Ba2FeSbS5 possesses a band gap of 0.95 eV.

The band gap of RbSnAsS5 is 2.07 eV.